Bandgap
- Ge2SeS: 1.28 eV
- hafnium triselenide (HfSe3): 1.02 eV